According to lab measurements, HgI2 (Cmc21) has a unit cell of a = 4.734 Å, b = 7.408 Å, c = 13.943 Å.

In the laboratory, LaNi4B (P6/mmm) shows a unit cell of a = 5.232 Å, c = 7.036 Å, 13.90 Å³ per atom.

According to lab measurements, C10H24CdCl2N4S2 (P-1, 293 K) has a unit cell of 10.81 Å³ per atom.

In the laboratory, C3H4O3N (P-1, 293 K) shows a unit cell of 9.38 Å³ per atom.